Measurements on KNaNb2O6 (Amm2, 99% dense, 295 K) yield an electronic permittivity of 4.8.